The bandgap is 2.72 eV in CsPbBr0.9Cl2.1, against 0.9 eV in Rb4CuSb2Cl12.